{"formula": "Bi2Te3 (R-3m, 1.8 K): Spin moment per Mn atom at 1.8 K in ferromagnetic Mn-doped Bi2Te3 (Mn content not given in the abstract); uncertainty ±0.3", "source": "experimental", "value [muB per Mn]": 4.3}
{"formula": "Y2Mn2O7 (Fd-3m, powder, 5 K): Approximate saturation moment per Mn atom of Y2Mn2O7 at 5 K, with the Mn spins aligned parallel", "source": "experimental", "value [muB per Mn]": 3}